Experimental results

formula, source, band gap [eV]
"Y0.995Ce0.005PO4 (I41/amd, onset of the slow component in time-resolved VUV luminescence excitation, 7 K)", experimental, 8.6
"Sb2Se3 (Pnma, film, optical transmission)", experimental, 1.08
"LaSe2 (P21/c, film, optical transmission)", experimental, 1.06
"Mg2.45Na0.01Zn0.5Sb2 (P-3m1, FTIR optical absorption edge, 295 K)", experimental, 0.42
"AlN (P63mc, film, (10-10) face, photoluminescence free-exciton peak plus 74 meV binding energy, 300 K)", experimental, 6.04
"CoCl2 (R-3m, film, 1 layer, scanning tunnelling spectroscopy at low temperature)", experimental, 3.9
"Se0.86Te0.14 (P3121, UV-Vis absorption edge)", experimental, 1.54
"Zn0.97Cd0.03Se (F-43m, free-exciton photoluminescence at room temperature)", experimental, 2.66
"Mo0.91W0.09Te2 (P63/mmc, room-temperature photoluminescence peak)", experimental, 0.98
"Al0.9In1.1Se3 (P61, optical absorption edge)", experimental, 2.3
"CuGaS1.5Se0.5 (I-42d, experimental value quoted from Samanta)", experimental, 2.29
"MoO3 (Pnma, nanostructure, orthorhombic alpha-MoO3, UV-vis diffuse reflectance)", experimental, 3.06
SnGeS3 (P21/c), experimental, 2.23
"PbSe (Fm-3m, magneto-optical Landau level spectroscopy, 4.2 K)", experimental, 0.14
"In0.995Se0.995B0.01 (P63/mmc, optical absorption edge, 300 K)", experimental, 1.22
"TiO2 (I41/amd, powder, anatase, UV-VIS-NIR reflection spectroscopy, 300 K)", experimental, 3.29
"KSnAs (P63mc, powder, diffuse reflectance)", experimental, 0.65
"Al0.135Ga0.365In0.5P (F-43m, contactless electroreflectance, 300 K)", experimental, 2.04
"CsHgBr3 (P32, powder, trigonal noncentrosymmetric, UV-vis diffuse reflectance)", experimental, 3.0
"CH5N2SnBr3 (Pm-3m, film, UV-vis absorption onset)", experimental, 2.63
"K6CdTe4 (P63mc, powder, optical)", experimental, 2.51
BaTaO2N (Pm-3m), experimental, 2.0
"MoWS4 (P63/mmc, photoluminescence at ambient conditions)", experimental, 1.4
"SiC (P63mc, 4H)", experimental, 3.29